Table 4. Band gap of some solids
Material	E_g (eV)
Cu₃LiSn₂O₆	2.2
RhSn₂	0
Na₃CuSnSe₄	2.07
Cs₂SnS₁₄	2.44
Pb2.2Sn0.8O4	2.5
CdSnAs₂	0.26